Band gap
- Sr2YTaO6: 4.7 eV
- Lu2O3: 5.5 eV
- Ca2Ge7O16: 5.5 eV
- Cu2V2O7: 2.2 eV
- FeAgO2: 1.82 eV
- KGd(WO4)2: 4.3 eV
- Li2MgGeO4: 5.47 eV
- LaSbSe2O: 1.0 eV
- YTiO3: 1.0 eV
- Pb2VO2(SeO3)2Cl: 2.41 eV